Gd2Ti2S2O5
Gap: 1.88 eV

WS2
Gap: 1.35 eV

AgInS2 (chalcopyrite)
Gap: 1.9 eV

ZrS3
Gap: 2.1 eV

CdSc2S4
Gap: 2.3 eV

La2S3
Gap: 2.8 eV

CuGaS1.5Se0.5
Gap: 2.29 eV

Li0.6Ag0.4GaS2
Gap: 3.4 eV

La5Cu6O4S7
Gap: 2.0 eV

C10H4N4S4
Gap: 2.61 eV